Another example is Mg2CoH5, with a band gap of approximately 2.0 eV.

LuCoC2 is a metal (Eg = 0 eV).

NdCoAsO is a metallic conductor, and has no band gap.

For CoNb3S6, the band gap is zero.

The band gap of Co2O3 is 1.8 eV.

CoHf2 is a metal, with no band gap.

PuCoGa5 is a metal (Eg = 0 eV).

Co4La3Sn13 is a metal, with no band gap.

The band gap of CoAs2 (0.35 eV) is narrower than that of Ba2CoWO6 (2.46 eV).